Gap
- Cu2ZnSiTe4: 1.47 eV
- Cd0.877Zn0.123Te: 1.58 eV